Consider Ba2YInSe5, which has a gap of around 2.31 eV. LaY is metallic, so its gap is 0 eV. The gap is 2.58 eV in YCuOSe, against 2.5 eV in Y4Si3S12. Pd2YSn is a metallic conductor, and has no gap. The gap of YFe2SiC is 0 eV, as it is metallic. Yttrium is a metallic conductor, and has no gap. Diyttrium carbide (Y2C) is metallic, so its gap is 0 eV. Y4GaSbS9 has a gap of 2.06 eV. Y3Ni has a gap of 0 eV. It is a metal.